Experimental results

formula & method & heat capacity [J/(mol K)] \\
\hline
Ag2S (P21/c, 298.15 K) & experiment & 76 \\
InTe (I4/mcm, 298.15 K) & experiment & 51 \\